BeSO4 (I-4, 298.15 K) | measured | standard entropy 77.88 J/(mol K)
VCl3 (R-3, 298.15 K) | measured | standard entropy 131 J/(mol K)
CdSb (Pbca, powder, 298 K) | measured | standard entropy 88.42 J/(mol K)
CrCl3 (C2/m, 298.15 K) | measured | standard entropy 123 J/(mol K)
Ce2O3 (P-3m1, 298.15 K) | measured | standard entropy 150.6 J/(mol K)
K2CO3 (P21/c, 298.15 K) | measured | standard entropy 155.5 J/(mol K)
CuSO4 (Pnma, 298.15 K) | measured | standard entropy 112.1 J/(mol K)
TiN (Fm-3m, 298 K) | measured | standard entropy 30.3 J/(mol K)
AuSb2 (Pa-3, 298.15 K) | measured | standard entropy 133.4 J/(mol K)
WTe2 (Pmn21, 298.15 K) | measured | standard entropy 132.7 J/(mol K)
Na5Al3F14 (P4/mnc, 298.15 K) | measured | standard entropy 515.2 J/(mol K)
Ga2Se3 (F-43m, powder, cubic zinc blende with disordered cation vacancies, 298 K) | measured | standard entropy 183.2 J/(mol K)
TiAl2O5 (Cmcm, 298.15 K) | measured | standard entropy 109.4 J/(mol K)
Cr2O3 (R-3c, 298.15 K) | measured | standard entropy 82.8 J/(mol K)
Sm (R-3m, 298.15 K) | measured | standard entropy 69.6 J/(mol K)
FeCO3 (R-3c, 298.15 K) | measured | standard entropy 95.5 J/(mol K)